SrCaTa₂(NO₂)₂
Gap: 2.35 eV

Sr₃SiO
Gap: 0.84 eV